Reported measurements

formula & method & unit cell \\
\hline
Sc2Rh1.01Al2.99 (P63/mmc) & experiment & a = 5.28 Å, c = 8.528 Å \\
C8H11NO2S (P-1, 299 K) & experiment & 9.82 Å³ per atom \\
C9H17NO6 (P21, 293 K) & experiment & 8.29 Å³ per atom \\
ZrFe2 (Fd-3m, polycrystal) & experiment & a = 7.064 Å \\
NbH16C6N2Cl3O (Pna21, 100 K) & experiment & a = 14.352 Å, b = 7.368 Å, c = 11.781 Å, 10.74 Å³ per atom \\
C9H15NO7S (P1, 150 K) & experiment & 8.82 Å³ per atom \\
CeAsO4 (I41/a, powder) & experiment & a = 5.146 Å \\
RbUO3 (Pm-3m, powder) & experiment & a = 4.322 Å \\
YAl2 (Fd-3m) & experiment & a = 7.857 Å \\
TaFeGa (P63/mmc) & experiment & c = 8.04 Å \\
GdMg2 (Fd-3m) & experiment & a = 8.55 Å, 26.04 Å³ per atom \\
ZrN (Fm-3m) & experiment & a = 4.578 Å \\
Hf0.995Fe0.005S2 (P-3m1) & experiment & c = 5.86 Å \\
YbHCl (P4/nmm, powder) & experiment & a = 3.855 Å \\
C6H20Cl2N4O4S (C2/c, 110 K) & experiment & a = 11.674 Å, b = 17.503 Å, c = 6.616 Å \\
Na2Fe3P3O12 (C2/c) & experiment & 11.13 Å³ per atom \\
K3NaSe2O8 (C2/c) & experiment & 15.99 Å³ per atom \\
BaGePt (P213) & experiment & a = 6.747 Å, 25.59 Å³ per atom \\
ZnAg2C4S4N4 (Cc) & experiment & 19.70 Å³ per atom \\
Pb5Sb8S17 (C2/c, 293 K) & experiment & a = 13.48 Å, b = 11.865 Å, c = 19.98 Å \\
LiFeP (P4/nmm, powder) & experiment & a = 3.692 Å, c = 6.031 Å \\
K3InCl6 (P21/c, 295 K) & experiment & 27.65 Å³ per atom \\
ScNiSn (Pnma) & experiment & a = 6.625 Å, b = 4.333 Å, c = 7.536 Å, 18.03 Å³ per atom \\
Ba2N (R-3m, 293 K) & experiment & a = 4.029 Å, c = 22.425 Å, 35.03 Å³ per atom \\